Bi4BrI3O4
Energy gap: 1.78 eV

LiIn(IO3)4
Energy gap: 4.27 eV